Eg(BaPd(IO3)4) = 1.97 eV. Cs2SnI0.43Cl5.57 has a 3.32 eV forbidden gap. HoFe0.5Cr0.5O3 exhibits a forbidden gap of around 1.94 eV. The forbidden gap of HoMo6S8 is 0 eV, as it is metallic. Another example is Ho2O3, with a forbidden gap of 5.3 eV. What is the forbidden gap of HoFeO3? It is about 2.07 eV. HoNbO4 is known to have a forbidden gap of 4.93 eV. The forbidden gap is 3.5 eV in Hg2Cl2, against 3.03 eV in Ho3GaS6. HgMg3 is a metallic conductor, and has no forbidden gap.